Reported measurements

H12C2SO4 (P21/c, 195 K) by measurement -> unit cell 9.34 Å³ per atom
LaBr2 (P63/mmc) by measurement -> unit cell a = 4.099 Å, c = 13.9 Å, 33.71 Å³ per atom
CuAlSe2 (I-42d, powder) by measurement -> unit cell a = 5.606 Å, c = 10.9 Å
Cu2MgSiSe4 (Pmn21, 293 K) by measurement -> unit cell a = 7.953 Å, b = 6.797 Å, c = 6.507 Å